Experimental results

Al2SiO5 (Pnma): Approximate wavelength of the lower-energy visible absorption band that dilute Cr3+ (no more than 0.3 wt% Cr2O3) adds to natural sillimanite. It is a transition within the Cr3+ ion, not a band edge, and resembles that of six-coordinated Cr3+, so it points to Cr on the octahedral Al site rather than on the Si site | experimental | value 620 nm
BaClF (P4/nmm): Wavelength of the luminescence excitation (absorption) band that trace oxygen impurity, as oxygen-vacancy centres, adds inside the band gap of otherwise undoped BaFCl | experimental | value 252 nm
InSb (F-43m, polycrystal): Ga-Sb nearest-neighbour bond length around a dilute Ga atom on an In site in InSb (XAFS on In1-xGaxSb alloys, extrapolated to 0.5% Ga); it is about 0.018 nm shorter than the In-Sb bond | experimental | value 0.2665 nm
TaC (Fm-3m, film): Average cubic (rock-salt) lattice parameter of a polycrystalline TaC/HfC film deposited as a superlattice of equally thick layers with a nominal bilayer period of 2 nm. It lies between the 0.449 nm of a TaC film and the 0.468 nm of an HfC film grown the same way. At this period XRD showed no satellites and TEM no separate layers, so the film is more like a solid solution; periods of 6 and 10 nm stayed layered | experimental | value 0.457 nm